Table 6. Band-gap energy of some solids
Material	E_g (eV)
Ba2YGaTe5	1.08
Ga2Se1.2Te1.8	1.3